Band gap
- CdLa₂S₄: 2.6 eV
- LaNb₃O₉: 3.22 eV
- LaSi₁₀: 0 eV
- La₅Ti₂CuS₅O₇: 1.9 eV
- BiLa: 0 eV
- LaRhSn: 0 eV
- LaC₂: 0 eV
- LaBS₃: 3.18 eV
- La₃Ni₄P₄O₂: 0 eV
- LaSi: 0 eV